Laboratory data

- Ba2MnMoO6 (Fm-3m, of the Mn moments, though 7.9 K by muon spin relaxation, by neutron diffraction, on a powder, for Mn): Néel temperature (lab-measured) 9.4 K
- NaFeF3 (Pnma, from the magnetic susceptibility, on a powder): Néel temperature (lab-measured) 90 K
- LiV(GeO3)2 (P21/c, by nuclear magnetic resonance, on a single crystal): Néel temperature (lab-measured) 24 K
- CeMn2Si2 (I4/mmm, roughly, of the Mn moments, by neutron diffraction, on a powder, for Mn): Néel temperature (lab-measured) 384 K
- InMnO3 (P63cm, roughly, by heat capacity, on single crystals): Néel temperature (lab-measured) 118 K
- Ag2FeO8RbV2 (P-3, roughly, by measurements of thermodynamic properties): Néel temperature (lab-measured) 3 K
- Tm3Cu4Ge4 (Immm, from the heat capacity, on a polycrystal): Néel temperature (lab-measured) 2.7 K
- Na2CrCl4 (P21/c, give or take 0.5, from the heat capacity, on a polycrystal): Néel temperature (lab-measured) 8.5 K